Laboratory data

formula	highest zone-centre phonon (measured) [cm⁻¹]
Se (P21/c)	260
YGa3(BO3)4 (R32, powder)	1330